Table 8. Band-gap energy of some solids
Material	Eg (eV)
chromium silicon tritelluride (CrSiTe3)	0.4
silicon diphosphide (SiP2)	2.0
Ag6HgSiSe6	1.0
KYbSiS4	2.34
manganese silicon nitride (MnSiN2)	3.5
iridium trisilicide	0
EuCu2SiS4	2.36
Ag2BaSiS4	2.2
Nb3Si	0
NbRuSi	0